| Compound | Gap (eV) |
|---|---|
| LiEuPSe₄ | 2.0 |
| EuS | 1.65 |
| ZnF₂ | 7.0 |
| SnI₂(O₃F)₂ | 4.08 |
| CH₆BF₄N₃ | 6.42 |
| KF | 10.8 |